BaSi2O2N2 is known to have a bandgap of 6.6 eV.

What is the bandgap of BaCdGeS4? It is approximately 2.58 eV.

The bandgap of BaFe2As2 is 0 eV, as it is metallic.

Another example is Ba2MnO2Ag1.86Se2, with a bandgap of 1.18 eV.